The band gap is 2.87 eV in La5As2S9Cl3, against 2.0 eV in Ag2MnSnS4.